SnIn4S8 possesses a bandgap of about 2.0 eV.

Sn2SbS1.5Se0.5I3's bandgap is 1.55 eV.

The bandgap of LaRuSn3 is 0 eV, as it is metallic.

With a bandgap of around 1.71 eV, Cs2Sn2IBr5 is a semiconductor.